CuSe2Cl
Band-gap energy: 1.45 eV

chromic chloride
Band-gap energy: 3.0 eV

titanium(III) oxide chloride
Band-gap energy: 1.8 eV

cesium hexachlorostannate
Band-gap energy: 3.9 eV

CsPbBr0.6Cl2.4
Band-gap energy: 2.79 eV

CeClO
Band-gap energy: 3.05 eV